The gap is 3.26 eV for Zn0.95Mg0.05O and 0.5 eV for Pr3IrO7.